Table 8. Bandgap of some solids
Material	$E_g$ (eV)
Bi3Te	0
Cu2Te	1.04
Cd0.97Be0.03Te	1.61
Te	0.33
Cd0.2595Hg0.7405Te	0.16
Rh2Te	0
Bi1.5Sb0.5Te1.7Se1.3	0.24
Hg3Te2Cl2	2.63
Mn3TeO6	2.6
MnCd4Te5	1.72